| Crystal | E_g (eV) |
|---|---|
| lithium ditungstate (Li2W2O7) | 4.03 |
| tungstic oxide | 2.7 |